Energy gap
- K2BaSnS4: 3.09 eV
- Ca2SnS4: 2.32 eV
- Ag8SnSe6: 0.82 eV
- NbSn2: 0 eV
- CoSn3: 0 eV
- Ba4Ga4SnSe12: 2.16 eV